For Sn₂SbSe₂I₃, the bandgap is about 1.22 eV.

Pb0.97Sn0.03Se's bandgap is around 0.24 eV.

The accepted value for the bandgap of HfS1.6Se0.4 is approximately 1.73 eV.

What is the bandgap of K₂ZnSn₂Se₆? It is around 1.71 eV.

Ga0.85In0.15Se has a wider bandgap (1.89 eV) than ZnCu1.6Ag0.4SnSe4 (0.95 eV).